Rb₂Gd₄Cu₄S₉
Bandgap: 1.94 eV

KFeS₂
Bandgap: 0.35 eV

TlSbS₂
Bandgap: 1.56 eV

KBiP₂S₆
Bandgap: 2.3 eV

Ag₃SbS₃
Bandgap: 1.8 eV

MgEr₂S₄
Bandgap: 2.38 eV

BaHgSnS₄
Bandgap: 2.77 eV

RhAsS
Bandgap: 1.2 eV

InTlSnS₄
Bandgap: 1.8 eV

TlInS₂
Bandgap: 2.2 eV